Sr2ScO3CuSe is known to have a bandgap of 2.95 eV.

Sr2Ti0.6Mn0.4O4 is a semiconductor. Its bandgap is about 1.8 eV.